Eu₃S₄ (E_g = 1.7 eV) is a semiconductor.

BaHf0.057Zr0.943S3 is characterized by a band gap of approximately 1.87 eV.

Na₂Zn₂S₃ is a wide-gap material. Its band gap is 3.6 eV.

For AgLa₃GeS₇, E_g = 2.5 eV.

SnS1.2Se0.8's band gap is 1.71 eV.

With a band gap of around 2.0 eV, SnIn₄S₈ is a semiconductor.